H26C5N4O6 (P21, 293 K) | experimental | unit cell 8.38 Å³ per atom
FeB (Cmcm, powder) | experimental | unit cell a = 2.951 Å, b = 7.564 Å, c = 2.953 Å
NaFeSe2O8 (C2/m) | experimental | unit cell 13.34 Å³ per atom
Zn6P4H14O23 (P-1) | experimental | unit cell 9.63 Å³ per atom